CaZn2N2 (Eg = 1.9 eV) is a semiconductor.

CaGe3 is a metal (Eg = 0 eV).

For Ca5MnPb3, the bandgap is zero.

Ca0.95Mn0.05MoO4 is characterized by a bandgap of 3.76 eV.

The valence and conduction bands of Ca5(PO4)2(SiO4) are separated by 5.16 eV.

The bandgap in Ca2CuO2Cl2 amounts to about 2.04 eV.

Ca2Nb2O7 has a bandgap of 4.3 eV.

It takes 2.59 eV to lift an electron across the bandgap of Ca5Mg4(VO4)6.

CaCsFe4As4 has a bandgap of 0 eV. It is a metal.

Sr2CaWO6 (Eg = 3.6 eV) is a wide-gap material.